Ag3AuTe2's band gap is 0.58 eV. CaAuIn2 is a metallic conductor, and has no band gap. Au is metallic, so its band gap is 0 eV. AlAu4 is a metallic conductor, and has no band gap.